MnP is a metal ($E_g$ = 0 eV).

Take the band gap of Eu(CdP)2 to be approximately 1.23 eV.

It takes 0.56 eV to lift an electron across the band gap of InAs0.81P0.19.

CuBi(PSe3)2 is a semiconductor with a band gap of 1.2 eV.

The band gap of ThP is 0 eV, as it is metallic.

Ga0.51In0.49P's band gap is 1.9 eV.